Experimental results

In the laboratory, Ag (Fm-3m, from the melting curve's slope, on 99.95% pure silver) shows a volume change on melting of 5 %.